The bandgap is 1.5 eV for BaFe2(PO4)2 and 4.0 eV for lithium indate (LiInO2).